{"formula": "Ag3AuSe2 (I4132, powder)", "source": "lab-measured", "unit cell": "a = 9.961 Å"}
{"formula": "CdI14 (P3m1)", "source": "lab-measured", "unit cell": "a = 4.24 Å, c = 95.69 Å, 49.66 Å³ per atom"}
{"formula": "Pd0.473Cu0.527 (Fm-3m, 295 K)", "source": "lab-measured", "unit cell": "a = 3.754 Å"}
{"formula": "ZrB2 (P6/mmm)", "source": "lab-measured", "unit cell": "a = 3.165 Å, c = 3.52 Å, 10.18 Å³ per atom"}